Values from experiment

Ta3P (P42/n) by measurement -> unit cell a = 10.155 Å, c = 5.013 Å, 16.15 Å³ per atom
Th2N2Se (P-3m1) by measurement -> unit cell a = 4.029 Å, c = 7.156 Å
MnFeH4O2F5 (Imma) by measurement -> unit cell a = 7.475 Å, b = 10.766 Å, c = 6.594 Å, 10.21 Å³ per atom
HoPaO4 (Fm-3m) by measurement -> unit cell a = 5.362 Å
C2H7O3N3 (Pna21, 295 K) by measurement -> unit cell a = 17.887 Å, b = 3.719 Å, c = 7.675 Å, 8.51 Å³ per atom
Rb2UBr4O4 (P-1, 100 K) by measurement -> unit cell 28.93 Å³ per atom
CoH10C6N4Cl4 (P21/c, 293 K) by measurement -> unit cell 13.14 Å³ per atom
FeH5CNCl2O2 (C2/c, 90 K) by measurement -> unit cell 12.06 Å³ per atom
CaH4SO6 (C2/c, 150 K) by measurement -> unit cell 10.22 Å³ per atom
C8H9BO5 (P-1, 100 K) by measurement -> unit cell 9.34 Å³ per atom
MnCoP (Pnma) by measurement -> unit cell a = 5.947 Å, b = 3.504 Å, c = 6.726 Å, 11.68 Å³ per atom
CsAgICl (Cmcm) by measurement -> unit cell a = 4.834 Å, b = 15.671 Å, c = 7.643 Å
C8H24Br3N4O4Pd (C2, 223 K) by measurement -> unit cell 9.51 Å³ per atom
PbZr0.3Ti0.7O3 (P4mm, 295 K) by measurement -> unit cell a = 3.978 Å, c = 4.149 Å
AsH2SNF10 (P-1, 100 K) by measurement -> unit cell 11.99 Å³ per atom
NaWO3 (Im-3, powder) by measurement -> unit cell a = 7.732 Å